Band gap
- URu2Al10: 0 eV
- RuTi: 0 eV
- LiAg3(RuO3)2: 0.1 eV
- RuBe2: 0 eV
- Ru2Ge3 (high-temperature): 0.34 eV
- Al2Ru: 0.3 eV
- RuBi3: 0 eV
- La3Ru8B6: 0 eV
- ruthenium ditelluride: 0.25 eV
- Cr5Ru3: 0 eV